Eg(C₁₆H₂₄Br₂Cl₂CuN₂) = 2.09 eV. CuAlBrCl₃ exhibits a band gap of around 4.39 eV. Cu0.11Li0.89GaO2 is characterized by a band gap of approximately 3.0 eV. The accepted value for the band gap of CuGaS0.5Se1.5 is about 1.87 eV.